With a band gap of 3.55 eV, Cs2SnCl2.68Br3.32 is a wide-gap material.

The band gap of K2ZnSn2Se6 (1.71 eV) is narrower than that of CsGaSnS4 (3.02 eV).

Sn (white) is metallic, so its band gap is 0 eV.

How wide is the band gap in SnSe0.8Te0.2? It's 0.6 eV.

Cs2SnCl2.97Br3.03 is characterized by a band gap of 3.59 eV.